Ruthenium(IV) oxide has a band gap of 0 eV. It is a metal.

The band gap of NbRu3 is 0 eV, as it is metallic.

What is the band gap of URu4B4? It has none, as it is a metal.

Take the band gap of YRuO3 to be about 0.07 eV.

Lithium ruthenate exhibits a band gap of 0.11 eV.

The band gap of RuGe is 0.15 eV.

The band gap of RuTi is 0 eV, as it is metallic.

The band gap of Ce2Ge5Rh3 is 0 eV, as it is metallic.

RhZr is a metal (E_g = 0 eV).

B4Rh4Tm has no band gap: it is a metal.